Table 7. Band gap of some solids
Material	E_g (eV)
InGaS₃	2.73
Ba2As2S4.8Se0.2	1.92